Forbidden gap
- MnC2(SN)2: 4.2 eV
- Ba2Si5N8: 4.43 eV